{"formula": "Rb6Si2O7 (P21/c)", "source": "experimental", "unit cell": "18.53 Å³ per atom"}
{"formula": "Cu13Ge3WS16 (P-43n, 293 K)", "source": "experimental", "unit cell": "a = 10.61 Å, 18.10 Å³ per atom"}
{"formula": "Rb2Hg3Sn2S8 (P21/c)", "source": "experimental", "unit cell": "a = 10.132 Å, b = 6.54 Å, c = 13.434 Å"}
{"formula": "PbBi4Te4S3 (P-3m1, powder)", "source": "experimental", "unit cell": "a = 4.24 Å, c = 23.12 Å"}